The conduction band of NiPS₃ lies 1.6 eV above its valence band. What is the band gap of Cu₃PSe₄? It is around 1.35 eV. EuCo₂P₂ has a band gap of 0 eV. It is a metal. MgSiP₂ is a semiconductor. Its band gap is approximately 2.03 eV. EuFe₂P₂ has no band gap: it is a metal. La₆Ni₆P₁₇ has no band gap: it is a metal. La(FeP)₂ is a metal ($E_g$ = 0 eV). C₂₂H₁₈NPCuI is a semiconductor. Its band gap is 2.3 eV. What is the band gap of CeRu₄P₁₂? It is 0.08 eV. With a band gap of approximately 2.7 eV, Cd₃PCl₃ is a semiconductor.